Band-gap energy
- lutetium vanadate (LuVO4): 3.8 eV
- Lu2EuSe4: 1.7 eV